- Yb2Ru2O7 (Fd-3m): unit cell (measured) a = 10.075 Å
- USi3 (Pm-3m): unit cell (measured) a = 4.035 Å
- LaPtBN (P4/nmm): unit cell (measured) c = 7.865 Å
- PrNi5Sn (P63/mmc, powder, 1.5 K): unit cell (measured) a = 4.909 Å, c = 19.743 Å
- FeP2H26C4N2O14 (P21/c, 213 K): unit cell (measured) 8.00 Å³ per atom
- C24H12B2N4O4 (P-1, 173 K): unit cell (measured) a = 7.2 Å, b = 8.56 Å, c = 9.414 Å
- LiCNO (R-3m): unit cell (measured) a = 3.23 Å
- Ho6Mn23 (Fm-3m): unit cell (measured) a = 12.34 Å, 16.20 Å³ per atom